CaCd₂P₂'s energy gap is 1.58 eV. For Cd₂P₃Cl, the energy gap is 1.87 eV.